Table 2. Band gap of some solids
Material	Eg (eV)
Ce₃Cl(SiS₄)₂	2.77
Mo₆S₃Br₆	1.64
HgSb₄S₈	1.68
K₂TiCu₂S₄	2.04
KSbP₂S₆	2.9
tetraarsenic tetrasulfide	2.5
lithium zinc thiophosphate	3.38
SnS1.25Se0.75	1.71
K₂Au₂SnS₄	2.78
EuZrS₃	1.09